In the laboratory, AgAuF4 (I4/mcm) shows a unit cell of a = 5.791 Å, c = 10.817 Å, 15.12 Å³ per atom.
In the laboratory, YTiO3 (Pnma, 295 K) shows a unit cell of a = 5.672 Å.
In the laboratory, LiGaSi2O6 (P21/c, 225 K) shows a unit cell of 10.06 Å³ per atom.
In the laboratory, MnC5O5 (C2/c) shows a unit cell of 16.10 Å³ per atom.
In the laboratory, InSb (F-43m) shows a unit cell of a = 6.478 Å, 33.98 Å³ per atom.
In the laboratory, C3H4O2 (P21, 293 K) shows a unit cell of 8.99 Å³ per atom.
According to lab measurements, MgB2H6O7 (P42) has a unit cell of a = 7.614 Å, c = 8.19 Å, 7.42 Å³ per atom.
According to lab measurements, FeTe0.95S0.05 (P4/nmm) has a unit cell of a = 3.803 Å, c = 6.242 Å.
In the laboratory, YbV4O8 (P21/c, 65 K) shows a unit cell of 10.64 Å³ per atom.
According to lab measurements, Bi4Ti3O12 (Aea2, ceramic, orthorhombic Aurivillius, Aba2 setting, 298 K) has a unit cell of a = 5.409 Å, b = 32.82 Å, c = 5.448 Å.
According to lab measurements, Ce(SiPt)2 (P4/nmm, powder) has a unit cell of a = 4.25 Å, c = 9.8 Å.
According to lab measurements, TlErP2Se6 (P21, powder, 293 K) has a unit cell of c = 10.194 Å.